[measured] Y (P63/mmc): shear modulus = 25.4 GPa
[measured] Cu2Ga0.01Ge0.99Se3 (Imm2): shear modulus = 26 GPa
[measured] NbTiV (Im-3m): shear modulus = 35.8 GPa
[measured] SmPO4 (P21/c, polycrystal): shear modulus = 62 GPa